E_g(CsMgI3) = 4.8 eV.

Cs2SnAs2Se9 is a semiconductor whose band gap is around 1.45 eV.

For Cs2AgBr2I, E_g = 3.53 eV.

What is the band gap of CsPbBrCl2? It is 2.88 eV.

CsHfCuS3 is known to have a band gap of 1.7 eV.

E_g(CsBr) = 7.3 eV.